For iridium(IV) selenide (IrSe₂), the gap is approximately 1.0 eV. Iridium diarsenide is known to have a gap of about 1.0 eV. Ir₂Ga₉ is metallic, so its gap is 0 eV. Take the gap of La₂CoIrO₆ to be about 0.26 eV.